| Compound | Band gap (eV) |
|---|---|
| Cd(SbO3)2 | 3.48 |
| Cu3ScS3 | 1.86 |